La₄Bi₃ is a metal (Eg = 0 eV). Bi₂Pd(SeO₃)₄ (Eg = 2.06 eV) is a semiconductor. SnBi₂S₄ is a semiconductor with an energy gap of around 0.54 eV. Be₅Os is a metal (Eg = 0 eV).